Forbidden gap
- Fe2As: 0 eV
- YbAs: 0 eV